$E_g$(Zn2NCl) = 3.21 eV.

Zn2NBr is a wide-gap material with an energy gap of about 3.28 eV.